Some typical values of the bandgap are 0 eV for NiAg2O2, 0 eV for nickel (Ni), 0 eV for LuNi4P2, 0 eV for NiTa2, 2.02 eV for Ni0.5Zn0.5Fe2O4 and 0 eV for NiZr2.